Some typical values of the bandgap are 1.2 eV for Gd1.05Sc0.95Se3 and 1.7 eV for Gd2SnSe5.